Bandgap
- LaAlGe: 0 eV
- ZnGeGaN3: 3.03 eV
- Ag8GeTe6: 0.43 eV
- Cu2EuGeSe4: 1.74 eV
- BaAlGe: 0 eV
- Y2PdGe3: 0 eV
- Ge0.914Sn0.086: 0.59 eV
- Na4MgGe2Se6: 2.53 eV
- LaGe: 0 eV
- GeS0.63Se0.37: 1.42 eV